Some typical values of the band gap are 3.37 eV for SnC₂(SN)₂, 0 eV for KC₈, 0 eV for U₂PtC₂, 0 eV for Nb₂AlC, 0 eV for ThNi₂B₂C, 3.5 eV for CuSCN, 4.1 eV for RbPbCO₃F, 8.0 eV for C₆H₆, 0 eV for Sc₃CoC₄ and 0 eV for C₈Cs.